[measured] GaP (F-43m, (110) face): ionisation energy = 5.95 eV
[measured] FePS3 (C2/m, (001) face): ionisation energy = 5.4 eV
[measured] Cu3BiS3 (P212121, film): ionisation energy = 4.98 eV
[measured] TiO2 (I41/amd): ionisation energy = 7.96 eV
[measured] Xe (Fm-3m, film): ionisation energy = 9.8 eV
[measured] TiO2 (P42/mnm, (110) face): ionisation energy = 7.67 eV
[measured] AlSb (F-43m, (110) face): ionisation energy = 5.22 eV
[measured] CsPbBr3 (Pnma, film): ionisation energy = 5.8 eV
[measured] CdTe (F-43m, (110) face): ionisation energy = 5.8 eV